The conduction band of Ag₂PbGeS₄ lies 1.68 eV above its valence band. Eg(GeO₂ (rutile)) = 4.68 eV. The conduction band of GeTe lies 0.7 eV above its valence band. EuIr₄In₂Ge₄ is a narrow-gap material. Its band gap is 0.26 eV. Li₂CdGeS₄ is a wide-gap material whose band gap is 3.15 eV. The band gap of BaCu2Ge0.3Sn0.7Se4 is about 1.57 eV. CuLa₃GeSe₇ is known to have a band gap of around 2.0 eV. The band gap in Cu1.10Ga1.09Ge0.91S4 amounts to approximately 2.49 eV. Cu₂HgGeS₄ is a semiconductor with a band gap of 1.6 eV. For Ga₄Pb₄GeS₁₂, Eg = 2.35 eV.